Some typical values of the band gap are 1.8 eV for Tl₃SbS₃, 2.8 eV for TlI, 2.6 eV for Tl₂Ge₂S₅, 1.7 eV for Tl₂GeSe₃, 0.86 eV for TlInTe₂ and 0.09 eV for TmSbPd.